For CePd2Ga, the bandgap is zero.

The bandgap in Na2Ga2GeS6 amounts to 3.29 eV.

Gallium(II) telluride (GaTe) is a semiconductor whose bandgap is about 1.66 eV.

Nb5Ga3 is metallic, so its bandgap is 0 eV.

GaZr2 is metallic, so its bandgap is 0 eV.

What is the bandgap of UPd2Ga? It has none, as it is a metal.

The accepted value for the bandgap of Cs2Ga2S5 is approximately 2.91 eV.

TlGaSn2Se6 is known to have a bandgap of around 1.86 eV.

The accepted value for the bandgap of neodymium gallate is 3.8 eV.

Gd3Ga3Al2O12 possesses a bandgap of 5.96 eV.